Gap
- CuTeBr: 1.4 eV
- RbTb₂CuSe₄: 1.62 eV